Values from experiment

NiCr2O4 (Fddd, powder, orthorhombic distorted spinel, 10 K) | lab-measured | unit cell a = 8.181 Å, b = 8.167 Å, c = 8.568 Å
CoH8SO8 (P21/c) | lab-measured | unit cell 8.87 Å³ per atom
YbAl8Co2 (Pbam) | lab-measured | unit cell a = 12.383 Å, b = 14.4 Å, c = 3.961 Å, 16.05 Å³ per atom
Ti1.35Zr3.65Sn3 (P63/mcm) | lab-measured | unit cell a = 8.337 Å, c = 5.662 Å